The conduction band of As0.72P0.28 lies approximately 0.17 eV above its valence band. For AlAs, the band gap is around 2.16 eV.